Li2ZnGeS4's band gap is approximately 4.07 eV. Li2Pd3B is metallic, so its band gap is 0 eV. The valence and conduction bands of Li2ZrTeO6 are separated by 4.06 eV. The conduction band of LiEuPSe4 lies around 2.0 eV above its valence band. Lithium gallium nitride (Li3GaN2) has a 4.15 eV band gap. The band gap is 3.79 eV in K0.8Ti1.73Li0.27O4, against 3.57 eV in lithium thioindate. Lithium aluminum nitride (Li3AlN2) exhibits a band gap of 4.4 eV. The conduction band of barium lithium fluoride (LiBaF3) lies approximately 9.8 eV above its valence band. Li2CdGeS4 has a 3.15 eV band gap.